SbTaO4 is a wide-gap material. Its bandgap is about 3.7 eV. BT2 (BaTi2O5) has a bandgap of about 3.4 eV. Y4Ti(SeO)4 has a 0.32 eV bandgap. The conduction band of lithium metaborate lies about 7.56 eV above its valence band. Magnesium metasilicate (MgSiO3) is an insulator with a bandgap of 8.8 eV. For Bi12O15Cl6, Eg = 2.54 eV. What is the bandgap of Sr2Ni0.6Zn0.4TeO6? It is about 3.8 eV. La3Ir3O11's bandgap is 0.06 eV. The conduction band of Nb2Sn2O7 lies approximately 2.3 eV above its valence band. Eg(Ba2ZnTeO6) = 3.52 eV.